For PrMnO3, $E_g$ = 1.0 eV. Pr2TeO6 is known to have a band gap of 3.7 eV. Praseodymium (Pr) has a band gap of 0 eV. It is a metal. PrZnAsO is known to have a band gap of 1.9 eV. Praseodymium orthochromite exhibits a band gap of 3.2 eV. For PrFe4As12, the band gap is zero. Pm is a metallic conductor, and has no band gap. The band gap of palladium antimonide (PdSb) is 0 eV, as it is metallic. FePd3 is a metal ($E_g$ = 0 eV). BiPd2 is a metal, with no band gap.